When SrRh2 (Fd-3m, by heat capacity, on a polycrystal) is measured, the superconducting temperature is 5.41 K.
Researchers measured Li (R-3m, roughly) and found that its superconducting temperature is 0.0004 K.
Researchers measured AlMo3 (Pm-3n) and found that its superconducting temperature is 0.58 K.
Researchers measured CoLa3 (Pnma) and found that its superconducting temperature is 4.5 K.